Band gap
- ZnPS3: 3.4 eV
- Li2SnS3: 2.38 eV
- Zn4In2S7: 2.79 eV
- manganese phosphorus trisulfide: 3.0 eV
- Ba2BiInS5: 1.55 eV
- yttrium oxysulfide (Y2O2S): 4.7 eV